The energy gap is 2.3 eV for Nb₂SnO₆ and 0.16 eV for Pb0.93Sn0.07Te.